Ba₂La₂Zn(WO₆)₂
Band gap: 3.75 eV

TaON (P21/c)
Band gap: 2.4 eV

NaBi(WO₄)₂
Band gap: 3.47 eV

Ba₂DySbO₆
Band gap: 4.52 eV

ZnTa₂O₆
Band gap: 4.36 eV

Gd₂CuO₄
Band gap: 1.41 eV